Lead(II) chloride's gap is 4.88 eV.

Cs2SnCl4.25Br1.75 and Ca₂BN₂Cl have gaps of 3.77 and 3.99 eV, respectively.

With a gap of 6.56 eV, Ba₂B₅O₉Cl is an insulator.

Cu₆PS₅Cl is characterized by a gap of 2.22 eV.

E_g(CuHgSCl) = 1.52 eV.